Take the bandgap of Ti0.9532V0.0468O2 to be 3.12 eV. V3Re has no bandgap: it is a metal. Take the bandgap of copper(II) orthovanadate to be around 2.0 eV. BiMnVO5 is characterized by a bandgap of 1.8 eV.